Values from experiment

[measured] CuGe2P3 (F-43m, elastic): Debye temperature = 429 K
[measured] LuAuCu4 (F-43m, polycrystal, calorimetric): Debye temperature = 265 K
[measured] Li2IrSi3 (P31c, calorimetric): Debye temperature = 484 K
[measured] CuBiSeO (P4/nmm, polycrystal, elastic): Debye temperature = 243 K